| Material | Energy gap (eV) |
|---|---|
| SnS0.34Se1.66 | 1.41 |
| PbTe0.65Se0.35 | 0.3 |
| AgAsSe2 | 0.9 |
| BaMo6Se8 | 0 |